Table 2. Bandgap of some solids
Material	$E_g$ (eV)
Ge₅Ir₃Y₂	0
YHg₃	0